## GaSe (P63mc): Height above the valence-band top (positive = into the gap) of an acceptor level in Cd-doped p-type GaSe, from the 1.95 eV conduction-band-to-acceptor emission (77 K) that appears on Cd doping; Cd amount not stated
Experimental results
value: 0.18 eV

## BaF2 (Fm-3m): Height above the valence-band top (positive is into the band gap) of the ground level of the interstitial fluoride ion that compensates trivalent dopants in Y-doped (and Yb-doped) BaF2; approximate, dopant amount not stated
Experimental results
value: 0.6 eV

## BaS (Fm-3m): Photon energy of the middle of three partly resolved peaks in the optical absorption band that F centres (sulfur vacancies holding electrons) add below the band gap of BaS; a transition within the centre, not a level measured from a band edge
Experimental results
value: 2.33 eV

## SiC (P63mc, 4-layer polytype): Height above the valence-band edge of the lower group of oxygen-related donor levels in O-implanted 4H-SiC, lower end of a 2.84-2.88 eV range that varies with dose and anneal; dilute O, with O on a C site proposed as the centre's core
Experimental results
value: 2.84 eV

## YVO4 (I41/a): Band gap with all Y replaced by Lu (x = 1, scheelite-type LuVO4), measured at about 8 GPa just above the zircon-to-scheelite transition; the gap itself under pressure, not a shift and not an ambient-pressure value
Experimental results
value: 2.94 eV

## ScN (Fm-3m, film, 130 nm): Height of the Fermi level above the valence-band edge in n-type ScN after carbon-ion implantation (about 5e15 cm-2), lowered from 1.08 eV in the unimplanted film. The authors ascribe the drop to carbon acceptors on N sites compensating oxygen donors; it is neither the band gap nor the acceptor level
Experimental results
value: 0.85 eV

## AlSb (F-43m, 295 K): Hydrostatic deformation potential dE/dlnV of the lowest direct gap of AlSb at room temperature, from the hydrostatic part of the shift under [110] uniaxial compression; negative means the direct gap widens as the volume shrinks (uncertainty 1.2 eV)
Experimental results
value: -5.9 eV

## ZnTe (F-43m): Binding energy of an electron on the isoelectronic trap made by an isolated O atom on a Te site in ZnTe (dilute limit), approximate; positive means the level lies below the conduction band minimum
Experimental results
value: 0.4 eV